What is the band gap of Ir₂Sc? It has none, as it is a metal.

The band gap of IrSi₃As₃ is around 1.2 eV.

CeIr₅ is a metallic conductor, and has no band gap.

How wide is the band gap in iridium diarsenide (IrAs₂)? It's approximately 1.0 eV.